Bi3Ni is metallic, so its forbidden gap is 0 eV.

It takes about 3.17 eV to lift an electron across the forbidden gap of strontium nickel tungstate.

The forbidden gap of nickel orthovanadate is about 2.29 eV.

NiSc2 has a forbidden gap of 0 eV. It is a metal.